Some typical values of the bandgap are 0 eV for CaMo₆S₈, 6.97 eV for Ba₂Ca(BO₂)₆, 0.64 eV for Ca₅In₂Sb₆ and 0.5 eV for Ca₅Al₂Sb₆.